Table 5. Band gap of some solids
Material	$E_g$ (eV)
AgLaSiS4 (P21/c)	3.33
La2Sn2O7	4.5
LaMg2	0
LaMg3	0